Reported measurements

compound & method & value [at %] \\
\hline
CdAs2 (I4122, polycrystal): Upper limit on the solubility of Mn in solid CdAs2 coexisting with MnAs: the CdAs2 phase takes up no more than this much Mn (a bound, not a measured amount) & experiment & 1 \\